What is the energy gap of Hf? It has none, as it is a metal. Consider Hf0.3Ti0.7Se2, which has an energy gap of around 0.1 eV.